CeAuAl3
Energy gap: 0 eV

CeNiGe2
Energy gap: 0 eV

CeRu4As12
Energy gap: 0.1 eV

Ce2RhIn8
Energy gap: 0 eV

CeCoGe2
Energy gap: 0 eV

Ce3I(SiS4)2
Energy gap: 2.92 eV

CeInPt4
Energy gap: 0 eV

CeRh3
Energy gap: 0 eV

Ce2SiS5
Energy gap: 2.34 eV

CeCo12B6
Energy gap: 0 eV